Laboratory data

## PbS (Fm-3m, at 4.2 K, by infrared absorption, on a natural sample)
Measured results
gap (negative if inverted): 0.29 eV